Measured properties

Q: What unit cell has been measured for Ni2MnGa (Fm-3m, cubic Heusler (L21))?
A: a = 5.81 Å.

Task: give the experimental result for LaB6 (Pm-3m).
Answer: unit cell a = 4.16 Å, 10.3 Å³ per atom

Q: What unit cell has been measured for C7H4Cl2O (P21/c, 120 K)?
A: a = 3.79 Å, b = 13.78 Å, c = 13.04 Å.

Q: What unit cell has been measured for Yb6Al43W4 (P63/mcm, 293 K)?
A: a = 11.01 Å, c = 17.69 Å, 17.5 Å³ per atom.

Q: What unit cell has been measured for As2S3 (P21/c)?
A: 23.4 Å³ per atom.

Task: give the experimental result for C6H9O5N3S (Cc, 293 K).
Answer: unit cell 10.0 Å³ per atom

Q: What unit cell has been measured for BaTiO3 (Pm-3m, 298 K)?
A: a = 4.04 Å, 13.1 Å³ per atom.

Task: give the experimental result for NaCoF3 (Pnma, powder).
Answer: unit cell a = 5.61 Å

Q: What unit cell has been measured for H12C3N2ClO (P21/c, 100 K)?
A: 8.6 Å³ per atom.

Q: What unit cell has been measured for Al3V (I4/mmm)?
A: a = 3.78 Å, c = 8.32 Å.

Q: What unit cell has been measured for Ag5Pb2O6 (P31m)?
A: a = 5.94 Å, c = 6.43 Å, 15.1 Å³ per atom.

Q: What unit cell has been measured for BaB2Rh2 (I4/mmm)?
A: a = 3.92 Å, c = 11.25 Å, 17.2 Å³ per atom.